Sn0.95Cu0.05O2 (P42/mnm, film, optical transmission) | measured | band gap 3.85 eV
Ti3O5 (C2/m) | measured | band gap 0.14 eV
RhTeCl (C2/m, transmission EELS excitation onset, 295 K) | measured | band gap 0.7 eV
SrS (Fm-3m, an indirect gap, at an unstated temperature) | measured | band gap 4.32 eV